What is the band gap of Li2IrO3? It is 0.34 eV. The valence and conduction bands of LiZnPS4 are separated by about 3.38 eV. LiB3O5 has a 7.78 eV band gap. What is the band gap of Li3CuO3? It is around 0.88 eV. The band gap in Li2SnTeO6 amounts to approximately 4.0 eV. Li2In2SiS6 has a wider band gap (3.61 eV) than Li2ZnSnS4 (2.87 eV). It takes around 3.66 eV to lift an electron across the band gap of Li2BaGeS4. Li2GeTeO6 has a wider band gap (4.65 eV) than Li5AlSe4 (3.65 eV).